The accepted value for the band gap of bismuth dioxide (BiO2) is 2.0 eV. Ge0.969Ga0.026Mo0.005O2 exhibits a band gap of about 4.6 eV. Take the band gap of manganese monoxide to be about 3.6 eV. E_g(silver(I) molybdate) = 3.38 eV.